Band-gap energy
- KCl: 8.5 eV
- KLaTiO4: 4.09 eV